Rh₂S₃
Band gap: 0.8 eV

PbTe0.55Se0.35S0.1
Band gap: 0.32 eV

Ba₂SrSc₂Cu₂S₂O₅
Band gap: 3.12 eV

Mo₆I₂S₆
Band gap: 0 eV